V3Au has a band gap of 0 eV. It is a metal. For Rb2LiVO4, Eg = 3.8 eV.